Consider Ba4Hf1.056Zr2.944S12, which has a band gap of about 1.88 eV. HfRe2 is a metal, with no band gap. What is the band gap of HfRuP? It has none, as it is a metal. Hf3SeS5's band gap is about 1.73 eV. What is the band gap of HfS0.4Se1.6? It is about 1.35 eV. HfNi2Sn has no band gap: it is a metal. Hafnium(IV) sulfide is a semiconductor whose band gap is approximately 1.96 eV. The band gap of hafnium triselenide (HfSe3) is approximately 1.02 eV. Hafnium metal (Hf) is a metal (E_g = 0 eV). The band gap of hafnium digermanide is 0 eV, as it is metallic.